It takes 1.41 eV to lift an electron across the gap of Sn3Se5S.

The gap of CdEr2S4 is approximately 1.8 eV.